Lanthanum diantimonide has a gap of 0 eV. It is a metal. Ti₃Sb has a gap of 0 eV. It is a metal. For zinc tin antimonide, the gap is around 0.4 eV. Take the gap of FeNiSb₆ to be 0.16 eV. GaAs0.2Sb0.8 has a gap of 0.68 eV. What is the gap of CsHgSbSe₃? It is 1.65 eV. What is the gap of Gd₂FeSbO₇? It is 2.15 eV. With a gap of 1.67 eV, KSbS₂ is a semiconductor. Going from caesium antimony chloride (Cs₃Sb₂Cl₉) to Mg(SbO₃)₂, the gap rises from 3.0 eV to 4.05 eV.